{"formula": "MoSe2 (P63/mmc, film, 1 layer): Slope of the A-exciton energy (optical gap) of monolayer MoSe2 with in-plane biaxial strain, tensile positive, per 1% of substrate deformation. Measured in compression from 0 to about -1.2%, where the exciton moves up in energy; the purely thermal shift is subtracted. Uncertainty 4 meV/%. The magnitude is a lower bound if strain transfer is incomplete", "source": "measured", "value [meV/%]": -64}
{"formula": "ZrSe3 (P21/m): Shift of the A exciton (lowest direct transition, near 1.75 eV, not the indirect gap) per 1% uniaxial tensile strain along the b axis [010], in an 8.3 nm flake; positive is a blueshift", "source": "measured", "value [meV/%]": 92}
{"formula": "WSe2 (P63/mmc, nanostructure, 1 layer): Shift of the B exciton energy of monolayer WSe2 per 1% of biaxial expansion of a heated substrate, tensile positive, between about -0.1% and 0.9%; tension lowers the energy. The thermal shift is not subtracted and only part of the substrate strain reaches the sheet", "source": "measured", "value [meV/%]": -43}
{"formula": "InSe (R3m, few layer, 5 layers, gamma, layered, 300 K): magnitude of optical gap redshift per 1% uniaxial tensile strain, 5-layer", "source": "measured", "value [meV/%]": 99}